Researchers measured SrLi2CrN3 (Pbca) and found that its unit cell is a = 7.354 Å, b = 10.536 Å, c = 9.14 Å, 12.65 Å³ per atom.